Ga2Sn2S5 ($E_g$ = 2.14 eV) is a semiconductor. For Ga0.832In0.168As0.134Sb0.866, the forbidden gap is about 0.56 eV. GaCuO2 (Pna21) is a semiconductor. Its forbidden gap is approximately 1.47 eV. PuGa3 has no forbidden gap: it is a metal. Consider Ga0.85In0.15Se, which has a forbidden gap of 1.89 eV. Mn3Ga is a metal ($E_g$ = 0 eV).